Eu3Ga5O12 (Ia-3d) by measurement -> Vickers hardness 11.3 GPa
RuB2 (Pmmn) by measurement -> Vickers hardness 15.1 GPa